Another example is lutetium sesquioxide (Lu2O3), with a bandgap of 5.5 eV.

The bandgap of LuAl3 is 0 eV, as it is metallic.

LuGa5Co has a bandgap of 0 eV. It is a metal.

LuAu is a metal ($E_g$ = 0 eV).

What is the bandgap of Lu0.5Sc0.5FeO3? It is 1.75 eV.

Lutetium dihydride is a metallic conductor, and has no bandgap.